europium sesquioxide
Band gap: 4.3 eV

Ti0.99Sn0.01O2
Band gap: 3.32 eV